The valence and conduction bands of Ca3V2O8 are separated by 3.55 eV. Cs2NaVCl6 has a 2.64 eV bandgap. V3Au is metallic, so its bandgap is 0 eV. E_g(PbTa2V2O11) = 2.24 eV. VRe3 is a metal, with no bandgap. FeVO4 is a semiconductor with a bandgap of approximately 2.1 eV.